Table 3. Band gap of some solids
Material	E_g (eV)
CeOs₂	0
CeCo₉Si₄	0